| Material | Band gap (eV) |
|---|---|
| Ba2YInTe5 | 1.36 |
| BaCu3InS4 | 2.02 |
| Zn5In2S8 | 2.84 |
| InSbSe3 | 1.1 |
| URhIn5 | 0 |
| Ag2In2GeSe6 | 1.55 |
| Zn4In2S7 | 2.79 |
| EuAuIn | 0 |
| Al0.66In1.34Se3 | 2.2 |
| CuInGeSe4 | 1.26 |